Cd0.877Zn0.123Te is characterized by an energy gap of 1.58 eV. How wide is the energy gap in Bi1.1Sb0.9Te2S? It's 0.36 eV. Another example is MgZn3Te4, with an energy gap of 2.4 eV. With an energy gap of about 1.28 eV, SbTeI is a semiconductor.